The band gap is 3.1 eV in Ga4SnS7, against 2.15 eV in CaCe2S4. What is the band gap of Bi1.1Sb0.9Te2S? It is approximately 0.36 eV. The band gap is 1.3 eV in OsAsS, against 0.3 eV in GeV4S8 (F-43m). Cu3NbS3.4Se0.6 is a semiconductor with a band gap of approximately 2.44 eV.